compound, source, electrode voltage [V]
"LiPb (Pm-3m, from LiPb to Pb, at room temperature, by galvanostatic intermittent titration, on a film, for Li)", measured, 0.6